Band gap
- SmOCl: 4.74 eV
- K3Sm(AsS4)2: 2.2 eV
- Sm: 0 eV
- SmPt2Si2: 0 eV
- KBa2SnS4Cl: 2.3 eV
- Li2CoSn3S8: 1.36 eV
- Li2MnSnSe4: 2.03 eV
- Cs2SnI3.18Br2.82: 1.52 eV
- Pd2YSn: 0 eV
- Cu2BaSnSeS3: 1.8 eV